K2PdC2 has a 2.55 eV band gap.

Potassium chloride has a band gap of 8.5 eV.